The bandgap of BaCdGeS₄ is about 2.58 eV.

Ba₂Cd(BO₂)₆ exhibits a bandgap of approximately 4.59 eV.